| Crystal | Eg (eV) |
|---|---|
| HoFe0.5Cr0.5O3 | 1.94 |
| nickel chromite | 1.8 |